The bandgap of Tl2SnTe5 (0.25 eV) is narrower than that of Tl2TeBr6 (2.06 eV). AgTlS2 has a bandgap of 1.1 eV. InTl is metallic, so its bandgap is 0 eV. Tl2InGaTe4 is known to have a bandgap of approximately 0.88 eV. Consider TlGaSe2, which has a bandgap of 1.93 eV. Take the bandgap of TlS to be about 0.9 eV. Tl2Mo6Se6 is metallic, so its bandgap is 0 eV. For La3Tl, the bandgap is zero. How wide is the bandgap in Tl2Mn2O7? It's 1.6 eV.